For YbVO₄, the band gap is 3.79 eV. How wide is the band gap in V₂PbO₆? It's around 2.6 eV. Na₃VS₄ ($E_g$ = 2.1 eV) is a semiconductor. For VB₂, the band gap is zero.